NaAl(MoO4)2 exhibits a bandgap of approximately 4.5 eV. The bandgap in Na3VS4 amounts to around 2.1 eV. For Bi0.5Na0.5TiO3, the bandgap is around 3.3 eV. NaRhO2 has a 1.8 eV bandgap. NaF has a 11.5 eV bandgap. E_g(NaSb3F10) = 5.0 eV. NaHfCuS3 is characterized by a bandgap of approximately 1.5 eV. NaAsS2 (E_g = 2.23 eV) is a semiconductor. Na2In2GeSe6 possesses a bandgap of 2.47 eV. What is the bandgap of Na(FeSb3)4? It has none, as it is a metal.